For LuNiAl, the band gap is zero.

The band gap in CuAl0.75Ga0.25O2 amounts to 3.17 eV.